$E_g$(Ni₃V₂O₈) = 2.29 eV.

The bandgap of V is 0 eV, as it is metallic.

What is the bandgap of UIr₂? It has none, as it is a metal.

UPdIn has no bandgap: it is a metal.

What is the bandgap of USi₃? It has none, as it is a metal.

UPb₃ has no bandgap: it is a metal.